For OsSiZr, the band gap is zero.

KEuSiS₄'s band gap is 1.72 eV.

Ce₆Si₄S₁₇ is a semiconductor with a band gap of around 2.56 eV.

The band gap of Si is approximately 1.12 eV.